Values from experiment

When Co0.9Ni0.1Zr2 (I4/mcm, 303 to 573 K) is measured, the linear thermal expansion coefficient is 9 10⁻⁶/K.
When Cr2AlC (P63/mmc, powder, in the basal plane, 298 to 1073 K) is measured, the linear thermal expansion coefficient is 12.8 10⁻⁶/K.
Researchers measured CuGaSe2 (I-42d, in the basal plane, 295 K) and found that its linear thermal expansion coefficient is 13.1 10⁻⁶/K.
When Ca3TaGa3Si2O14 (P321, powder, in the basal plane, 298 to 1073 K) is measured, the linear thermal expansion coefficient is 6.98 10⁻⁶/K.
Researchers measured Ba2MgWO6 (Fm-3m, 298 to 1473 K) and found that its linear thermal expansion coefficient is 11.9 10⁻⁶/K.
When BaRuO3 (R-3m, 9-layer polytype, powder, in the basal plane, 323 to 873 K) is measured, the linear thermal expansion coefficient is 16.4 10⁻⁶/K.
When Cd(CN)2 (Pn-3m, powder, cubic phase I, cyanide orientationally disordered, 275 K) is measured, the linear thermal expansion coefficient is -20 10⁻⁶/K.
Researchers measured PbTiO3 (P4mm, nanostructure, tetragonal perovskite, 293 to 573 K) and found that its linear thermal expansion coefficient is -6.4 10⁻⁶/K.
Researchers measured Y0.744Nd0.003Sm0.008Gd0.039Tb0.010Dy0.071Ho0.036Er0.015Tm0.005Yb0.033Lu0.016Pb0.002Th0.015U0.003P0.861As0.102Si0.012O4 (I41/amd, 303 to 1063 K) and found that its linear thermal expansion coefficient is 6 10⁻⁶/K.
When BAs (F-43m, powder, zinc blende, 300 to 773 K) is measured, the linear thermal expansion coefficient is 4.2 10⁻⁶/K.
Researchers measured Mn0.9Zn0.1O (Fm-3m, 298 K) and found that its linear thermal expansion coefficient is 13.8 10⁻⁶/K.
When V (Im-3m, 295 K) is measured, the linear thermal expansion coefficient is 7.8 10⁻⁶/K.